Experiment gives FeNiPO5 (Pnma) a unit cell of a = 7.188 Å, b = 6.392 Å, c = 7.485 Å, 10.75 Å³ per atom.

Experiment gives VH14C4N2O2F4 (P-1, 125 K) a unit cell of 8.00 Å³ per atom.

Experiment gives ZnPH6C6N2O4 (P21/c, 100 K) a unit cell of 10.00 Å³ per atom.

Experiment gives NaEuH6C5O10 (P21/c, 294 K) a unit cell of 10.18 Å³ per atom.

Experiments find that FePO4 (P21/c, powder) has a unit cell of a = 5.48 Å.

Experiments find that LiC5O5N2H5 (P1, 110 K) has a unit cell of 9.52 Å³ per atom.

Experiment gives Ga2FeS4 (P-3m1) a unit cell of a = 3.654 Å, c = 12.056 Å, 19.91 Å³ per atom.

Experiment gives LiH4C4SO6F3 (P21/c, 110 K) a unit cell of 11.26 Å³ per atom.

Experiments find that SnMo6Cl14 (Pn-3, 293 K) has a unit cell of a = 12.952 Å, 25.87 Å³ per atom.

Experiments find that Ag0.8Pd0.2 (Fm-3m, face-centered cubic solid solution) has a unit cell of a = 4.038 Å.

Experiment gives H3C5S2N2 (P21/c, 298 K) a unit cell of 12.40 Å³ per atom.

Experiments find that Hg3S2F2 (I213) has a unit cell of a = 8.14 Å, 19.26 Å³ per atom.

Experiment gives BaLi2Mg2Ge2 (R-3m, 298 K) a unit cell of a = 4.607 Å, c = 26.14 Å, 22.88 Å³ per atom.

Experiments find that KH8N3 (C2221) has a unit cell of a = 6.839 Å, b = 9.953 Å, c = 6.59 Å.

Experiments find that NaBiO2 (C2/c) has a unit cell of a = 7.392 Å, b = 7.255 Å, c = 5.882 Å.

Experiment gives TaCu3Te4 (P-43m, powder) a unit cell of a = 5.928 Å.